Task: give the experimental result for DyBr3 (R-3, 298.15 K).
Answer: heat capacity 102.2 J/(mol K)

Q: What heat capacity has been measured for TbPO4 (I41/amd, 298.15 K)?
A: 105.3 J/(mol K).

Q: What heat capacity has been measured for W (Im-3m, 300 K)?
A: 24.35 J/(mol K).

Q: What heat capacity has been measured for KMnO4 (Pnma, 298.15 K)?
A: 118 J/(mol K).

Task: give the experimental result for MoSe2 (P63/mmc, 298.15 K).
Answer: heat capacity 70.59 J/(mol K)

Q: What heat capacity has been measured for TlNO3 (Pnma, 298.15 K)?
A: 99.5 J/(mol K).

Task: give the experimental result for PrPO4 (P21/c, 298 K).
Answer: heat capacity 106 J/(mol K)

Task: give the experimental result for FeClO (Pmmn, powder, 298.15 K).
Answer: heat capacity 70.5 J/(mol K)

Q: What heat capacity has been measured for CuCrO2 (R-3m, powder, 298.15 K)?
A: 76.52 J/(mol K).

Q: What heat capacity has been measured for SiO2 (P42/mnm, 298.15 K)?
A: 42.99 J/(mol K).

Q: What heat capacity has been measured for BaMn2Sb2 (I4/mmm, tetragonal ThCr2Si2-type, 300 K)?
A: 127 J/(mol K).

Q: What heat capacity has been measured for NiO (R-3m, 298.15 K)?
A: 44.3 J/(mol K).

Task: give the experimental result for GaTe (C2/m, 298.15 K).
Answer: heat capacity 48.96 J/(mol K)

Q: What heat capacity has been measured for Be3Al2(SiO3)6 (P6/mcc, powder, 298.15 K)?
A: 417.9 J/(mol K).

Q: What heat capacity has been measured for CdCl2 (R-3m, 298.15 K)?
A: 74.7 J/(mol K).

Q: What heat capacity has been measured for AuSb2 (Pa-3, 298.15 K)?
A: 76.02 J/(mol K).

Q: What heat capacity has been measured for TaS2 (P-3m1, 295 K)?
A: 76.71 J/(mol K).

Q: What heat capacity has been measured for AlAs (F-43m, 300 K)?
A: 45.8 J/(mol K).

Task: give the experimental result for NaCl (Fm-3m, 300 K).
Answer: heat capacity 50.54 J/(mol K)

Task: give the experimental result for FeS2 (Pa-3, 298.15 K).
Answer: heat capacity 62.19 J/(mol K)

Task: give the experimental result for Eu(ZnAs)2 (P-3m1, 300 K).
Answer: heat capacity 124 J/(mol K)

Task: give the experimental result for CdO (Fm-3m, 300 K).
Answer: heat capacity 43.7 J/(mol K)

Q: What heat capacity has been measured for MnF2 (P42/mnm, 298.15 K)?
A: 66.78 J/(mol K).

Task: give the experimental result for Lu3Al5O12 (Ia-3d, 295 K).
Answer: heat capacity 350 J/(mol K)

Q: What heat capacity has been measured for UO2F2 (R-3m, 298.15 K)?
A: 103.2 J/(mol K).

Task: give the experimental result for SrMoO4 (I41/a, 300 K).
Answer: heat capacity 116.2 J/(mol K)

Task: give the experimental result for Lu2Sn2O7 (Fd-3m, powder, 298.15 K).
Answer: heat capacity 212.4 J/(mol K)

Task: give the experimental result for FeSiO3 (Pbca, 298.15 K).
Answer: heat capacity 90.65 J/(mol K)

Task: give the experimental result for CoCl2 (R-3m, 298.15 K).
Answer: heat capacity 78.51 J/(mol K)

Task: give the experimental result for MnS (Fm-3m, 298.15 K).
Answer: heat capacity 50 J/(mol K)

Q: What heat capacity has been measured for KLa(PO3)4 (P21, monoclinic long-chain polyphosphate (type III), 298 K)?
A: 288.9 J/(mol K).

Q: What heat capacity has been measured for KHF2 (I4/mcm, 298.15 K)?
A: 76.92 J/(mol K).